The band gap is 10.4 eV for lithium strontium aluminum fluoride and 4.88 eV for (Al0.11Ga0.89)2O3.